Measured properties

C10H8F3N2V (I222, 150 K) | measured | unit cell a = 3.8 Å, b = 10.77 Å, c = 11.31 Å, 9.6 Å³ per atom
Rb4Ge3B6O17 (Cc, 293 K) | measured | unit cell 13.5 Å³ per atom
C3H6O6N8 (P-1, 298 K) | measured | unit cell 10.1 Å³ per atom
MgCr2O4 (Fd-3m, powder, cubic normal spinel) | measured | unit cell a = 8.33 Å
C7H6N6O2 (P-1, 295 K) | measured | unit cell 10.6 Å³ per atom
C18H12ClN3O3 (P-1, 293 K) | measured | unit cell 10.5 Å³ per atom
K4UC3O11 (C2/c) | measured | unit cell 15.1 Å³ per atom
CaFeSi2O6 (C2/c, 100 K) | measured | unit cell 11.2 Å³ per atom